Table 2. Band gap of some solids
Material	E_g (eV)
nickelous chloride	4.7
rubidium hexachlorostannate(IV) (Rb2SnCl6)	4.42